Fe2O3 (R-3c, powder, hematite (alpha), UV-visible diffuse reflectance spectroscopy) | lab-measured | band gap 1.9 eV